Experiment gives Eu(Sb3Os)4 (Im-3, 296 K) a unit cell of a = 9.33 Å.
Experiments find that H9C5Br3O2 (P21/m, 240 K) has a unit cell of 12.5 Å³ per atom.
Experiment gives LaAlSi (I41md, powder, body-centered tetragonal, LaPtGe-type) a unit cell of a = 4.31 Å, c = 14.66 Å.
Experiment gives CsGa2P5O16 (Pc) a unit cell of 13.6 Å³ per atom.
Experiments find that DyNiC2 (Amm2, polycrystal, 295 K) has a unit cell of b = 4.5 Å.
Experiment gives Lu2SiO5 (P21/c) a unit cell of 12.0 Å³ per atom.
Experiment gives Li3Au (Fm-3m) a unit cell of a = 6.3 Å, 15.6 Å³ per atom.
Experiments find that Sc6Te2Os (P-62m) has a unit cell of a = 7.63 Å, c = 3.86 Å, 21.6 Å³ per atom.
Experiments find that YbPO4 (I41/amd) has a unit cell of a = 6.81 Å, c = 5.96 Å.
Experiment gives UAg2P2H2CO8 (P21/c, 193 K) a unit cell of 12.7 Å³ per atom.
Experiment gives C28H31Si (P-1, 100 K) a unit cell of 9.3 Å³ per atom.
Experiment gives Mn0.94Ge0.85Bi1.99Te5 (P-3m1) a unit cell of a = 4.29 Å, c = 17.24 Å.
Experiments find that Ca0.1Zr0.1Dy1.8Ti2O7 (Fd-3m, cubic pyrochlore) has a unit cell of a = 10.12 Å.
Experiment gives Ni2B (I4/mcm, powder) a unit cell of a = 4.98 Å, c = 4.23 Å.
Experiment gives Al0.5CoCrFeNi2 (Fm-3m, fcc solid solution (A1)) a unit cell of a = 3.59 Å.
Experiments find that ThInAu2 (Fm-3m) has a unit cell of a = 7.07 Å, 22.1 Å³ per atom.